The valence and conduction bands of CsBa₂GeS₄Cl are separated by 3.33 eV.

BaRh₂P₂ is a metallic conductor, and has no band gap.

Ba1.9Eu0.1MgSi2O7 is characterized by a band gap of 6.89 eV.

With a band gap of approximately 1.44 eV, Ba₃In₂Ag₂Se₂O₅ is a semiconductor.

Ba₂AlSbS₅ exhibits a band gap of 2.57 eV.

What is the band gap of BaFe₄Sb₁₂? It has none, as it is a metal.

With a band gap of about 1.36 eV, Ba₂YInTe₅ is a semiconductor.

The accepted value for the band gap of BaMgF₄ is 9.5 eV.

BaCrO₄ is characterized by a band gap of around 2.63 eV.

The accepted value for the band gap of Ba₂ZnCu₂(SeO)₂ is 2.22 eV.